Beryllium aluminium silicate (Be3Al2Si6O18)'s bandgap is 8.9 eV.

For beryllium (Be), the bandgap is zero.

Cd0.99Be0.01Te is characterized by a bandgap of 1.53 eV.

Vanadium dodecaberyllide (VBe12) has no bandgap: it is a metal.

The bandgap of MoBe12 is 0 eV, as it is metallic.

For Nb2Be17, the bandgap is zero.

Be5Os has a bandgap of 0 eV. It is a metal.

For BeGeN2, E_g = 4.9 eV.

Nb3Be is a metal, with no bandgap.

The bandgap of beryllium aluminium oxide (BeAl2O4) is 9.0 eV.